{"formula": "Sr2Cu2TeBr2O6 (P21/c, 291 K)", "source": "experimental", "unit cell": "17.55 Å³ per atom"}